KSnSb is known to have a band gap of about 0.54 eV. How wide is the band gap in Na2SrSnS4? It's about 3.12 eV. SrSn4 has no band gap: it is a metal. The conduction band of Cs2Sb2Sn3S10 lies 2.34 eV above its valence band. SnZrSe3 exhibits a band gap of 1.07 eV. What is the band gap of Ni3Sn2S2? It has none, as it is a metal.